Cu2.10Zn1.02Ge0.77Si0.20Se4 (Eg = 1.41 eV) is a semiconductor.

NaHfCuSe3 exhibits a band gap of approximately 1.3 eV.

How wide is the band gap in Cu2.09Zn1.06Ge0.95Se4? It's approximately 1.31 eV.

The accepted value for the band gap of CuGa0.3Al0.7O2 is about 2.1 eV.

How wide is the band gap in CsCe2CuSe4? It's 1.55 eV.

Consider Cu2PbGeS4, which has a band gap of around 1.55 eV.

Cu3ScS3 is a semiconductor whose band gap is 1.86 eV.

The valence and conduction bands of CuInS0.4Se1.6 are separated by approximately 0.99 eV.

Cu2Te has a band gap of 1.04 eV.

The band gap of CuNb2O6 is 1.9 eV.